formula, source, unit cell
"Y1.8Gd0.2O3 (Ia-3, nanostructure)", lab-measured, a = 10.647 Å
"C13H12Cl2HgN2O (C2/c, 293 K)", lab-measured, "a = 20.366 Å, b = 8.325 Å, c = 17.23 Å"
FeCl3 (R-3), lab-measured, "a = 6.056 Å, c = 17.407 Å, 23.04 Å³ per atom"
"BaNi1.734Co0.266As2 (I4/mmm, 250 K)", lab-measured, "a = 4.114 Å, c = 11.827 Å"
YbHg (Pm-3m), lab-measured, "a = 3.735 Å, 26.05 Å³ per atom"
"N2Se2SCl (Pbca, 120 K)", lab-measured, "a = 7.834 Å, b = 15.228 Å, c = 8.572 Å, 21.30 Å³ per atom"
"Ca2Si (Pnma, powder)", lab-measured, "a = 7.691 Å, b = 4.817 Å, c = 9.048 Å"
BaCrO4 (Pnma), lab-measured, "a = 9.103 Å, b = 5.526 Å, c = 7.337 Å, 15.38 Å³ per atom"
Na3AlP2 (Ibam), lab-measured, c = 6.065 Å
"H8C5N3Cl (C2/m, 100 K)", lab-measured, 9.72 Å³ per atom
"C12H8Br2CuN4 (P-1, 298 K)", lab-measured, 12.29 Å³ per atom
"GeCl4 (P21/c, 193 K)", lab-measured, 29.76 Å³ per atom
Eu5Bi3 (P63/mcm), lab-measured, "a = 9.555 Å, c = 7.326 Å, 36.20 Å³ per atom"
"Ga2TeH4C6SNCl7 (P21/c, 200 K)", lab-measured, 19.91 Å³ per atom
KCa10V7O28 (R3c), lab-measured, "a = 10.83 Å, c = 37.86 Å, 13.93 Å³ per atom"
AlHO2 (Pnma), lab-measured, a = 9.425 Å
"Na2LiV5H18O23 (P-1, 273 K)", lab-measured, 10.11 Å³ per atom
"NaNb4Tl3P2O17 (Ama2, 293 K)", lab-measured, "a = 7.346 Å, b = 21.298 Å, c = 9.891 Å, 14.33 Å³ per atom"
"GdNiAl4 (Cmcm, 293 K)", lab-measured, "a = 4.086 Å, b = 15.52 Å, c = 6.612 Å"
Tl2Hg2PdCl8 (C2/m), lab-measured, 27.05 Å³ per atom
"H8C5N2O2 (P21/c, 150 K)", lab-measured, 9.21 Å³ per atom
"YbAlB4 (Cmmm, 298 K)", lab-measured, "a = 7.308 Å, b = 9.315 Å, c = 3.498 Å"
"C9H6AuClN3PS3 (P-1, 100 K)", lab-measured, "a = 8.07 Å, b = 8.608 Å, c = 10.518 Å"
"FeBiO3 (P1, 298 K)", lab-measured, 12.44 Å³ per atom